| composition | value [degC/kbar], experimental |
|---|---|
| Au (Fm-3m): Initial (zero-pressure) slope dTm/dP of gold's melting temperature with pressure, from a melting curve measured up to 70 kbar; positive means that the melting point rises under compression | 5.91 |